[measured] Tl2B2Se7 (C2/c): unit cell = 25.43 Å³ per atom
[measured] Tm0.95Dy0.05Al2 (Fd-3m): unit cell = a = 7.779 Å
[measured] Rb3Bi (Fm-3m, powder): unit cell = a = 8.98 Å
[measured] Rb3CoO2 (Pnma): unit cell = a = 12.349 Å, b = 7.665 Å, c = 6.225 Å, 24.55 Å³ per atom
[measured] Ge0.75Sn0.25Sb2Te4 (R-3m, 21R layered trigonal, hexagonal setting): unit cell = a = 4.25 Å, c = 41.299 Å
[measured] ZnO0.82S0.18 (P63mc, film): unit cell = a = 3.329 Å, c = 5.366 Å
[measured] Ba3Al2F12 (Pnnm): unit cell = a = 9.869 Å, b = 10.187 Å, c = 9.502 Å, 14.05 Å³ per atom
[measured] CsSnCl3 (Pm-3m, film): unit cell = a = 5.59 Å